Forbidden gap
- AgAlTe₂: 2.27 eV
- Cs₂TeBr₆: 2.2 eV
- Cd0.245Hg0.755Te: 0.14 eV
- Pb0.93Sn0.07Te: 0.16 eV
- BiTeI: 0.38 eV
- Bi(SbTe₂)₃: 0.17 eV